Measured properties

## Sc2Si2O7 (C2/m, powder): Approximate Y content x in Sc2-xYxSi2O7 made at 1300 degC at which 29Si NMR shows a local change in the Si tetrahedron's configuration; X-ray diffraction shows the same beta (thortveitite) long-range structure for all x from 0 to 2
Experimental results
value: 1.15 Y atoms per formula unit